| Crystal | Energy gap (eV) |
|---|---|
| CePtSi3 | 0 |
| PtCo | 0 |
| U2PtC2 | 0 |
| Pt2SnU2 | 0 |